RhSe3
Forbidden gap: 0.7 eV

CsAgSe4
Forbidden gap: 1.63 eV

SnS1.6Se0.4
Forbidden gap: 1.9 eV

Zr2SeC
Forbidden gap: 0 eV

Al0.08In1.92Se3
Forbidden gap: 1.8 eV

K2Ag2SnSe4
Forbidden gap: 1.8 eV

In2Se3 (R3m)
Forbidden gap: 1.35 eV

InSbSe3
Forbidden gap: 1.1 eV

LaMo6Se8
Forbidden gap: 0 eV

Pb2Pd(SeO3)2Cl2
Forbidden gap: 1.96 eV